| Compound | Energy gap (eV) |
|---|---|
| dichromium nitride (Cr2N) | 0 |
| Zr3N4 (I-43d) | 1.6 |
| calcium tantalum oxynitride | 2.4 |
| YTaN2O | 2.1 |
| BaSiN2 | 4.1 |
| Zn0.07Ga0.93N0.93O0.07 | 2.89 |
| Zn2NCl | 3.21 |
| lutetium(III) nitride (LuN) | 1.6 |
| calcium magnesium nitride (CaMg2N2) | 3.2 |
| Na2H3C3N3O4 | 5.06 |